Zn0.95Mg0.05O is characterized by a band gap of approximately 3.26 eV.

AgMg is a metallic conductor, and has no band gap.

E_g(Mg0.27Zn0.73O) = 3.92 eV.

With a band gap of about 2.03 eV, MgSiP₂ is a semiconductor.